Measured properties

Q: What band gap has been measured for SrMnO3 (P63/mmc, film, 4H hexagonal perovskite, UV-Vis transmission)?
A: 2.5 eV.

Q: What band gap has been measured for K3Ta3(BO6)2 (P-62m, powder)?
A: 4.2 eV.

Task: give the experimental result for W0.99Zn0.01O3 (P21/c, doped, monoclinic, UV-Vis diffuse reflectance).
Answer: band gap 3.0 eV

Q: What band gap has been measured for Ge0.15Sn0.85S (Pnma, nanostructure, diffuse reflectance)?
A: 1.2 eV.